Bismuth calcium niobate ($E_g$ = 3.46 eV) is a wide-gap material.

PbBi2Se4 exhibits a bandgap of 0.32 eV.

BiB2O4F's bandgap is 4.43 eV.

Ag2BiO3 is a semiconductor. Its bandgap is 1.25 eV.